Experimental results

compound, source, unit cell
"K(NiS)2 (I4/mmm, powder, 300 K)", experimental, "a = 3.792 Å, c = 12.819 Å"